| Crystal | Band gap (eV) |
|---|---|
| chromium thiobromide | 1.5 |
| Sr₁₈Ge₉O₅S₃₁ | 3.61 |
| GaNb₄S₈ | 0.13 |
| Ce₃I(SiS₄)₂ | 2.92 |
| Cs₂Ga₂S₅ | 2.91 |
| SrEr₂S₄ | 3.54 |